Some typical values of the band gap are 2.12 eV for CsZnErTe3, 1.45 eV for Cs2SnAs2Se9, 3.25 eV for CsBa2Nb3O10 and 0 eV for caesium.